Laboratory data

formula, source, unit cell
"PrPt (Cmcm, polycrystal)", experimental, c = 4.569 Å
"HgH6C6N2Cl2O (P-1, 173 K)", experimental, 12.35 Å³ per atom
"Rb2Li2SiO4 (P-1, powder)", experimental, a = 5.47 Å
Cs2VP2O8 (Pnma), experimental, "a = 13.28 Å, b = 7.247 Å, c = 9.518 Å, 17.62 Å³ per atom"
Mg0.6Co2.4O4 (Fd-3m), experimental, a = 8.1 Å
K6Ti2S6O (P21/c), experimental, 28.64 Å³ per atom
CrTaO4 (P42/mnm), experimental, c = 3.019 Å
"K3Bi2P3O12 (C2/c, 293 K)", experimental, 14.39 Å³ per atom
"CdVO3 (Pnma, powder)", experimental, "a = 5.334 Å, b = 7.523 Å, c = 5.264 Å"
"CsNa2Be6B5O15 (C2, 293 K)", experimental, 11.24 Å³ per atom
Na3SiH5O6 (Pbca), experimental, "a = 6.059 Å, b = 10.47 Å, c = 18.704 Å, 9.89 Å³ per atom"
ThSi2Ni2 (I4/mmm), experimental, "a = 4.076 Å, c = 9.551 Å, 15.87 Å³ per atom"